Table 5. Band gap of some solids
Material	$E_g$ (eV)
Li2PbGeS4	2.41
dilithium carbonate (Li2CO3)	7.5
Li3Ge3Se6	2.08
LTB (Li2B4O7)	10.1
LiNb0.11Ta0.89O3	4.01
lithium peroxide (Li2O2)	3.0